Some typical values of the energy gap are 1.3 eV for OsAsS, 0 eV for Na₂Cr₃As₃, 0 eV for CsFe₂As₂, 1.8 eV for K₇NbAs₄, 0 eV for SrCu₂As₂ and 0 eV for Cs₂Cr₃As₃.